The energy gap of strontium orthoplumbate (Sr₂PbO₄) is 1.75 eV. ZnBi₁₂O₂₀ exhibits an energy gap of 2.69 eV.